Ba₂CdTeO₆ has a bandgap of about 3.3 eV. Another example is K₂Au₄CdS₄, with a bandgap of approximately 2.79 eV. CdO has a bandgap of approximately 0.84 eV. Consider CdSe, which has a bandgap of 1.74 eV. The accepted value for the bandgap of Zn0.92Cd0.08Se is 2.61 eV. Take the bandgap of Ca₂CdAs₂ to be 1.0 eV. For CdSiP₂, $E_g$ = 2.2 eV. Rb₂Au₂Cd₂S₄ exhibits a bandgap of about 2.81 eV. Consider Cd0.5Ca0.5O, which has a bandgap of 2.83 eV. Cd0.95Mn0.05Te has a 1.66 eV bandgap.